Measured properties

| composition | unit cell, measured |
|---|---|
| RuP4 (P-1) | c = 7.519 Å |
| Co6C13S2O12 (Cc) | 16.59 Å³ per atom |
| PrZnAsO (P4/nmm, powder) | a = 4.047 Å, c = 8.963 Å |
| Ba3AlP3 (Cmce, 200 K) | a = 19.357 Å, b = 6.743 Å, c = 12.971 Å, 30.23 Å³ per atom |
| C14H14CdCl2N2O (P-1, 293 K) | 11.64 Å³ per atom |
| HfO2 (P21/c) | a = 5.117 Å, b = 5.175 Å, c = 5.291 Å |
| In2Au (Fm-3m) | a = 6.502 Å, 22.91 Å³ per atom |
| LaCo9Si4 (I4/mcm, tetragonal LaFe9Si4-type, 300 K) | a = 7.833 Å, c = 11.566 Å |
| DyPbAu (F-43m) | a = 6.728 Å, 25.38 Å³ per atom |
| Ba3Sc2Cu2S2O5 (I4/mmm, powder) | c = 27.136 Å |
| NdPt2 (Fd-3m) | a = 7.694 Å, 18.98 Å³ per atom |
| Sr0.95La0.05TiO3 (Pm-3m, 297 K) | a = 3.906 Å |
| BaDy2CoO5 (Immm) | a = 3.755 Å, b = 5.798 Å, c = 11.514 Å, 13.93 Å³ per atom |
| As5Pb3S10 (P21/c) | 23.08 Å³ per atom |
| ZrB2 (P6/mmm, ceramic, AlB2-type hexagonal (C32)) | a = 3.167 Å, c = 3.531 Å |
| Sr3Fe2Br2O5 (I4/mmm) | a = 3.955 Å, c = 25.415 Å, 16.56 Å³ per atom |
| FeRuVSi (Fm-3m, disordered quaternary Heusler, L2_1 type with Fe/Ru mixed on 8c, 300 K) | a = 5.806 Å |
| CaAlSi (P-6m2, hexagonal 1H, flat AlSi planes) | a = 4.196 Å, c = 4.414 Å |
| Ti0.97Hf0.03O2 (I41/amd, nanostructure) | a = 3.798 Å, c = 9.55 Å |
| CH (P21/c, 296 K) | 8.58 Å³ per atom |
| TiFe2Sn0.99In0.01 (Fm-3m, 87.83% dense, 295 K) | a = 6.061 Å |
| IrSb3 (Im-3) | a = 9.253 Å |
| MgH2O2 (C2/m, 70 K) | 8.12 Å³ per atom |
| RbBaScSi3O9 (P21/c) | 14.05 Å³ per atom |
| SmRu2PC (Cmcm) | a = 3.828 Å |
| Ca0.38Co0.02Gd0.4Mo0.4W0.6O4 (I41/a, tetragonal scheelite) | a = 5.236 Å, c = 11.446 Å |
| PrZn (Pm-3m) | a = 3.684 Å, 25.00 Å³ per atom |
| Sm6Br13 (C2/c) | 31.92 Å³ per atom |
| C11H7 (P21) | 9.80 Å³ per atom |
| Ba2CoP2O8 (P21/c) | 14.55 Å³ per atom |
| Cr2SbAs (P63/mmc) | a = 3.767 Å, c = 5.745 Å |
| Ni1.5Co0.5ScSbO6 (R3, 100 K) | a = 5.178 Å, c = 14.005 Å |